Ba3Li2V2Cl4O7 (C2/m, 293 K) by measurement -> unit cell 18.55 Å³ per atom
C10H8Br2Cl2N2Pd (P-1, 150 K) by measurement -> unit cell a = 5.465 Å, b = 6.96 Å, c = 9.592 Å
RbO2 (I4/mmm) by measurement -> unit cell a = 4.252 Å, c = 7.044 Å, 21.23 Å³ per atom
UTeAs (P4/nmm) by measurement -> unit cell a = 4.167 Å, c = 8.764 Å, 25.36 Å³ per atom
K2Mo4O13 (P-1) by measurement -> unit cell 14.75 Å³ per atom
CuTe2I (P21/c) by measurement -> unit cell 30.99 Å³ per atom
FeP3O9 (Cc) by measurement -> unit cell 12.08 Å³ per atom
BaV2P2O10 (P21/c) by measurement -> unit cell 13.01 Å³ per atom
CuAs12P4S12Br (P31c, 295 K) by measurement -> unit cell a = 13.414 Å, c = 21.483 Å, 27.90 Å³ per atom
Pr2Re3B6 (C2/c) by measurement -> unit cell 12.39 Å³ per atom
CaRh2 (Fd-3m, powder) by measurement -> unit cell a = 7.533 Å
KCNO (I4/mcm) by measurement -> unit cell a = 6.07 Å, c = 7.03 Å
Mg2NbN3 (Fm-3m) by measurement -> unit cell a = 4.386 Å
MgB2H6O7 (P42) by measurement -> unit cell a = 7.614 Å, c = 8.19 Å, 7.42 Å³ per atom
CaAl2H12C2O14 (P-1) by measurement -> unit cell 8.67 Å³ per atom
BaBePO4F (P1) by measurement -> unit cell 12.49 Å³ per atom
UAl3 (Pm-3m, AuCu3-type cubic) by measurement -> unit cell a = 4.264 Å
CuO (Cc) by measurement -> unit cell 10.16 Å³ per atom
RbUF6 (C2/m, powder, 298 K) by measurement -> unit cell a = 11.859 Å
Y1.4La0.6Ni7 (P63/mmc) by measurement -> unit cell a = 4.994 Å, c = 24.272 Å
HoFe10V2 (I4/mmm) by measurement -> unit cell a = 8.466 Å, c = 4.761 Å
FeCl3 (R-3) by measurement -> unit cell a = 6.065 Å, c = 17.42 Å, 23.12 Å³ per atom
EuFe1.5Ru0.5As2 (I4/mmm) by measurement -> unit cell a = 3.972 Å, c = 11.845 Å
YbSc3Al12 (Pm-3m) by measurement -> unit cell a = 4.116 Å